Na2In2GeS6's band gap is 3.17 eV. GeO2 (rutile) is a wide-gap material. Its band gap is 4.68 eV. Another example is Ca3Al2Ge3O12, with a band gap of approximately 6.0 eV. KEuGeS4 (Eg = 1.71 eV) is a semiconductor. What is the band gap of Mn5Ge3? It has none, as it is a metal. LaRhGe3 has no band gap: it is a metal. For RbGeCl3, Eg = 3.9 eV. The band gap of YbCu2Ge2 is 0 eV, as it is metallic. V11Ge8 is a metal, with no band gap. IrGe is a metallic conductor, and has no band gap.